Y2Ni7 has a gap of 0 eV. It is a metal. Another example is La2NiO4, with a gap of 4.0 eV. Cesium nickel trichloride's gap is approximately 3.51 eV. MoNiP is a metal (E_g = 0 eV).